V3Ge
Energy gap: 0 eV

lanthanum vanadite
Energy gap: 1.1 eV

Ti0.997V0.003O2
Energy gap: 3.16 eV

GdV2BiO8
Energy gap: 2.6 eV

cerium vanadate (CeVO4)
Energy gap: 1.8 eV

thulium orthovanadate (TmVO4)
Energy gap: 3.7 eV